Experimental results

When AgSO4 (P21/c, powder, beta, monoclinic CuSO4-related) is measured, the highest zone-centre phonon is 1184 cm⁻¹.